PbHg3Ti4O12
Band gap: 2.12 eV

Re24Ti5
Band gap: 0 eV

La2TiZnO6
Band gap: 3.9 eV

Ti5Ge3
Band gap: 0 eV